Reported measurements

| compound | elastic constant C33 [GPa], lab-measured |
|---|---|
| Mg2SiO4 (Imma) | 273 |
| Te (P3221) | 72 |
| Tl3AsSe3 (R3m) | 37 |
| MoTe2 (P63/mmc) | 54 |
| Al0.68Sc0.32N (P63mc) | 230 |
| UCoAl (P-62m, hexagonal ZrNiAl-type, 200 K) | 175 |
| KP(HO2)2 (I-42d, 295 K) | 58 |